Band gap
- Li4P2S6: 3.74 eV
- Li2GeTeO6: 4.65 eV
- Li2TiTeO6: 3.67 eV
- LiNb0.11Ta0.89O3: 4.01 eV